Forbidden gap
- Cs2SnGeBr6: 1.9 eV
- CsSnCl2.7Br0.3: 2.71 eV
- caesium antimonide: 1.6 eV
- Cs4HgSe4HO0.5: 1.7 eV
- CsCdYSe3: 2.54 eV
- CsHgYSe3: 2.54 eV